Some typical values of the band gap are 0.43 eV for Ag8GeTe6, 1.42 eV for Ag2BaSnSe4, 1.1 eV for AgIn5Se8, 1.18 eV for Ba2MnO2Ag1.86Se2, 1.0 eV for Ag6HgSiSe6, 2.5 eV for AgLa3GeS7, 1.39 eV for Ag8GeS6, 2.37 eV for Ag1.5Cu1.5PS4, 0.9 eV for AgAsSe2 and 1.05 eV for Ag3CuS2.